What is the gap of LaS? It has none, as it is a metal. The accepted value for the gap of La3LuSe6 is around 1.26 eV. LaAl3Au is a metal (E_g = 0 eV). LaMnPO's gap is 1.0 eV.